The accepted value for the band gap of TaON (P21/c) is 2.4 eV. Ba2MnO2Ag1.86Se2's band gap is about 1.18 eV. For tritin tetroxide, Eg = 2.9 eV. Tetrapotassium hexaniobate (K₄Nb₆O₁₇) has a wider band gap (3.3 eV) than niobium dioxide (NbO₂) (0.88 eV). Eg(Ba₃(VO₄)₂) = 3.8 eV.